Table 6. Band gap of some solids
Material	E_g (eV)
thallium vanadium sulfide	1.8
lanthanum vanadium trioxide (LaVO3)	1.1
GdV2BiO8	2.6
PbVO2(SeO3)F	2.69
Lu0.5Ho0.5VO4	3.68
YVSe2O8	2.7
NaV2O5	0.9
vanadium aluminium carbide (V2AlC)	0
vanadium(III) oxide chloride	2.0
TmV2BiO8	2.61